Au (Fm-3m, 800 K): Total entropy of mixing of the disordered fcc Au-Ag solid solution at 50 at.% Ag and 800 K, per atom, relative to pure Au and Ag (positive means the alloy has more entropy; ideal random mixing would give 0.69 k_B/atom) by measurement -> value 0.52 k_B/atom